The conduction band of CsSnCl3 lies approximately 2.8 eV above its valence band.

Consider Bi1.5Sb0.5YO4Cl, which has a gap of approximately 2.1 eV.

CsCl has a wider gap (8.3 eV) than Cs2PtCl6 (2.16 eV).